Y5Si3
Bandgap: 0 eV

Y3Ir
Bandgap: 0 eV